With a band gap of approximately 3.5 eV, Na2Ti6O13 is a wide-gap material.

NaSb3F10 exhibits a band gap of about 5.0 eV.

Na2SrGeS4 has a 3.8 eV band gap.

Cs2NaBiCl6 is known to have a band gap of about 3.42 eV.

What is the band gap of NaCl? It is 8.7 eV.

Na2KSb and NaScTe2 have band gaps of 1.0 and 1.2 eV, respectively.

Na3Cu4S4 is a metal, with no band gap.

For Hg2Na, the band gap is zero.

Na3PS4 has a 4.05 eV band gap.